| Crystal | Eg (eV) |
|---|---|
| AgSb0.3Bi2.7S5 | 0.6 |
| manganese thiophosphate | 3.0 |
| SnP2S6 | 2.3 |
| GeS0.15Se0.85 | 1.21 |